The conduction band of Bi2GaNbO7 lies 2.75 eV above its valence band. Another example is Na2Ga2GeS6, with a band gap of approximately 3.29 eV. What is the band gap of Mn3Ga? It has none, as it is a metal. Consider AgGaSe2, which has a band gap of about 1.8 eV. Cu0.675Ga0.62Ge0.365S2 is a semiconductor. Its band gap is 2.24 eV. It takes 5.53 eV to lift an electron across the band gap of Lu3Ga5O12. GaSe0.32Te0.68 is a semiconductor with a band gap of 1.77 eV. LaGaO3 (Eg = 4.4 eV) is a wide-gap material. The band gap in CuGaSe2 amounts to about 1.68 eV. Al0.2Ga0.8Sb has a 0.94 eV band gap.